CsTaGeS₅
Bandgap: 1.99 eV

CsPbBr2.4Cl0.6
Bandgap: 2.41 eV

Cs₂NaScI₆
Bandgap: 3.1 eV

Cs3Bi1.34Sb0.66Br9
Bandgap: 2.49 eV

Cs2SnCl2.57Br3.43
Bandgap: 3.51 eV

cesium monoxide (Cs₂O)
Bandgap: 2.0 eV

Cs3Bi2Br6.75Cl2.25
Bandgap: 2.67 eV

cesium bismuth telluride
Bandgap: 0.1 eV

caesium antimony iodide
Bandgap: 2.04 eV

Cs₂Nb₄O₁₁
Bandgap: 3.7 eV